[measured] Hf2Rh (Fd-3m, 295 K): Nuclear quadrupole interaction frequency omega_Q (magnitude, proportional to the local electric field gradient) at trace 181Ta impurity atoms in Hf2Rh at room temperature, for the lower-frequency of the measured Ta environments: value = 58 Mrad/s